Measured properties

| formula | value [K/GPa], experimental |
|---|---|
| NaV2O5 (Pmmn): Average pressure slope dTc/dP, below 1 GPa, of the magnetic (spin-gap, spin-Peierls-like) transition temperature, which is about 34 K at zero pressure; negative means that pressure lowers Tc | -10 |
| TaSe2 (P63/mmc): Pressure slope dTc/dP of the superconducting transition temperature of 2H-TaSe2 between 2 and 8 GPa (positive: Tc rises under compression) | 0.58 |